Measured properties

[measured] ZrO2 (P42/nmc, powder): Approximate solubility limit of vanadium, as V4+ replacing Zr4+ on the eight-coordinated site, in metastable tetragonal ZrO2 crystallised from gels near 450 degC (mol% vanadium): value = 5 mol% V